Forbidden gap
- CeAl4Ni: 0 eV
- CeIr5: 0 eV